Forbidden gap
- Am: 0 eV
- Ar: 14.2 eV
- CaKFe4As4: 0 eV
- As4S4: 2.5 eV
- Mn2As4H32S16N8: 2.31 eV
- Ga0.832In0.168As0.134Sb0.866: 0.56 eV